Li2HgGeSe4's band gap is about 2.27 eV. LaFS0.11Se0.89 has a wider band gap (2.23 eV) than PbTe0.5Se0.35S0.15 (0.33 eV). $E_g$(FePSe3) = 1.3 eV.